CuAlS₂
Band gap: 3.5 eV

Al₂O₃ (sapphire)
Band gap: 9.0 eV

Al(FeB)₂
Band gap: 0 eV

Cu₃Al₂
Band gap: 0 eV